As measured, KPb2 (P63/mmc) is found to have a unit cell of a = 6.66 Å, c = 10.76 Å, 34.44 Å³ per atom. As measured, LaCuO3 (P4/mmm) is found to have a unit cell of a = 3.819 Å, c = 3.973 Å, 11.59 Å³ per atom.